{"formula": "MnAl (P4/mmm)", "source": "measured", "magnetic anisotropy constant [MJ/m³]": 1.7}
{"formula": "YCo5 (P6/mmm, at 4.2 K)", "source": "measured", "magnetic anisotropy constant [MJ/m³]": 7.38}